Lanthanum dicarbide has no band gap: it is a metal. Consider C5H6IN3O2, which has a band gap of approximately 2.53 eV. The conduction band of disilver carbonate lies 2.5 eV above its valence band. C5H6ClN3O2 and CoC2(SN)2 have band gaps of 2.87 and 3.2 eV, respectively. C14H14N2O2 (E_g = 2.5 eV) is a semiconductor. For CsPbCO3F, E_g = 4.15 eV. K2PdC2 is a semiconductor. Its band gap is 2.55 eV. Chromium aluminum carbide is metallic, so its band gap is 0 eV. The band gap of CdHgC4(SN)4 is approximately 3.27 eV.